Band gap
- Na2Ga2SiS6: 3.93 eV
- Na0.2K0.8AsSe2: 2.07 eV
- NaSbO3: 3.6 eV
- NaSb3F10: 5.0 eV
- NaFe(WO4)2: 2.3 eV
- NaBr: 7.5 eV
- NaBiO3: 2.6 eV
- NaEr(MoO4)2: 3.69 eV
- NaTePO5: 3.83 eV
- Na2La2Ti3O10: 3.5 eV